LiZnAs's band gap is 1.51 eV.

Zn0.12Mn0.88Ga2Se4 exhibits a band gap of approximately 2.65 eV.

The conduction band of K₂ZnS₂ lies about 3.9 eV above its valence band.

The band gap in ZnAl₂S₄ amounts to 3.42 eV.

$E_g$(ZnV₂O₆) = 2.09 eV.

ZnGa₆Pb₅S₁₅'s band gap is 2.32 eV.